Values from experiment

compound, source, longitudinal speed of sound [km/s]
Dy (P63/mmc), measured, 3.07
"La2Zr2O7 (Fd-3m, polycrystal, 98.75% dense)", measured, 6.371
LiBr (Fm-3m), measured, 3.621
YAlO3 (Pnma), measured, 8.127
"CrGeTe3 (R-3, polycrystal)", measured, 2.722
"InGeTe3 (R-3, polycrystal)", measured, 2.842
"CuInSe2 (I-42d, diamond-like)", measured, 3.77
"UO2 (Fm-3m, polycrystal)", measured, 5.5
VSi2 (P6222), measured, 8.757
NaF (Fm-3m), measured, 5.666
"W (Im-3m, 298 K)", measured, 5.233
"ZnSnSb2 (I-42d, polycrystal, 295 K)", measured, 4.028
"Al (Fm-3m, polycrystal, 295 K)", measured, 6.42
Al2SiO4.58F1.42H0.58 (Pnma), measured, 9.56
"GaN (P63mc, from the single-crystal elastic constants)", measured, 7.8
"BaSnO3 (Pm-3m, polycrystal, 95% dense)", measured, 6.373